Band gap
- Na2IrO3: 0.42 eV
- Be5Ir: 0 eV
- Pr3IrO7: 0.5 eV
- IrP2: 1.1 eV
- IrSi3: 0 eV
- B2Ir3La: 0 eV
- La3Ir3O11: 0.06 eV
- Zr3Ir: 0 eV
- CeIr2B2: 0 eV
- CeIrAl4Si2: 0 eV